| Compound | $E_g$ (eV) |
|---|---|
| Cu0.68Ga0.64Ge0.35S2 | 2.3 |
| Sr2FeGe2S6O | 2.24 |
| sodium tetrathiovanadate | 2.1 |
| silver thioaluminate (AgAlS2) | 3.13 |
| ZnYb2S4 | 2.5 |
| CeYbS3 | 1.3 |